Experimental results

- LiFeP (P4/nmm, against α-iron at room temperature, by Mössbauer spectroscopy, on a powder, for Fe): isomer shift (measured) 0.25 mm/s
- LiFePO4 (Pnma, against α-iron, at room temperature, by Mössbauer spectroscopy, on a powder, for Fe): isomer shift (measured) 1.2 mm/s
- LaSnRh (P-62m, against CaSnO₃, at 78 K, by Mössbauer spectroscopy, for Sn): isomer shift (measured) 2 mm/s
- Cs2SnCl6 (Fm-3m, against SnO₂, by Mössbauer spectroscopy, on a powder, for Sn): isomer shift (measured) 0.46 mm/s